Yttrium manganite (YMnO3) ($E_g$ = 1.28 eV) is a semiconductor. What is the bandgap of IrSiY? It has none, as it is a metal. YCuTe2 ($E_g$ = 0.6 eV) is a semiconductor. Another example is yttrium platinum antimonide (YPtSb), with a bandgap of about 0.16 eV. Another example is yttrium(III) hydride, with a bandgap of about 2.45 eV. Yttrium aluminum garnet is an insulator whose bandgap is 6.5 eV. What is the bandgap of Ir2Y? It has none, as it is a metal. What is the bandgap of yttrium monoselenide? It has none, as it is a metal. YB2C2 has no bandgap: it is a metal. Consider CsYSiS4, which has a bandgap of 3.8 eV.